Experimental results

| composition | value [dimensionless (g factor)], lab-measured |
|---|---|
| KCeS2 (R-3m, in the basal plane): In-plane (ab) ESR g factor of the Ce3+ ground doublet when La replaces 95% of the Ce in KCeS2 (the dilute limit: isostructural KLaS2 with 5% Ce). It is higher than the 1.65 measured in pure KCeS2; the saturated moment per Ce is g/2 Bohr magnetons | 1.745 |